The band gap in silver carbonate amounts to about 2.5 eV.

CsAgSe4 is a semiconductor with a band gap of about 1.63 eV.